Values from experiment

When IrC3S3O12F3 (P21/c, 200 K) is measured, the unit cell is 14.82 Å³ per atom.
When Y3Ru (Pnma) is measured, the unit cell is a = 7.325 Å, b = 9.256 Å, c = 6.337 Å.
Researchers measured K2PtCl6 (Fm-3m, 293 K) and found that its unit cell is a = 9.743 Å, 25.69 Å³ per atom.
When VSe2 (P-3m1, powder, 1T trigonal) is measured, the unit cell is a = 3.355 Å, c = 6.108 Å.
Researchers measured YH2.9 (P-3c1, film) and found that its unit cell is c = 6.612 Å.
When LuB2Ru3 (P6/mmm) is measured, the unit cell is a = 5.439 Å, c = 3.016 Å, 12.88 Å³ per atom.
Researchers measured SrCoP2O7 (P21/c) and found that its unit cell is 12.65 Å³ per atom.
When Hg2Te2O7 (C2/c) is measured, the unit cell is 13.35 Å³ per atom.